| Material | Eg (eV) |
|---|---|
| Cs3Bi2Br4.48Cl4.52 | 2.78 |
| Sb0.4Bi0.6SeI | 1.34 |
| Eu(MgBi)2 | 0.3 |
| Ge(BiTe2)2 | 0.2 |
| NaBiMo1.5W0.5O8 | 3.13 |
| Cs3Sb1.48Bi0.52Cl9 | 2.83 |
| silver bismuthate (AgBiO3) | 0.87 |
| PtBiSe | 0 |
| Bi4MoWO12 | 2.59 |
| bismuth iodide (BiI3) | 1.7 |